K₂V₃O₈ is a semiconductor with a bandgap of around 0.5 eV.

Lithium magnesium germanate is known to have a bandgap of about 5.47 eV.

Take the bandgap of AlSnBO₄ to be about 3.73 eV.

For gadolinium orthoniobate (GdNbO₄), the bandgap is around 4.93 eV.

Consider KTaO₃ (perovskite), which has a bandgap of 3.57 eV.

The accepted value for the bandgap of lanthanum oxyiodide (LaOI) is around 4.82 eV.

The valence and conduction bands of Y₂Ta₂O₅N₂ are separated by 2.2 eV.

Going from ferrous niobate to GGG, the bandgap rises from 2.08 eV to 5.7 eV.

Iron(III) oxide is known to have a bandgap of 2.2 eV.